Q: What unit cell has been measured for C15H10O2 (P-1, 296 K)?
A: 9.78 Å³ per atom.

Task: give the experimental result for KAgC2N2 (P-31c).
Answer: unit cell a = 7.384 Å, c = 17.55 Å, 23.02 Å³ per atom

Q: What unit cell has been measured for MgTe (F-43m, film)?
A: a = 6.42 Å.

Task: give the experimental result for NpAl4 (Imma).
Answer: unit cell c = 13.71 Å

Task: give the experimental result for BaGaSiH (P3m1).
Answer: unit cell a = 4.301 Å, c = 5.27 Å, 21.11 Å³ per atom

Q: What unit cell has been measured for SmAsS (Pnma)?
A: a = 17.113 Å, b = 3.854 Å, c = 3.906 Å.

Task: give the experimental result for KIO4 (I41/a, 150 K).
Answer: unit cell a = 5.704 Å, c = 12.478 Å

Q: What unit cell has been measured for Ni3S4 (Fd-3m)?
A: a = 9.457 Å, 15.10 Å³ per atom.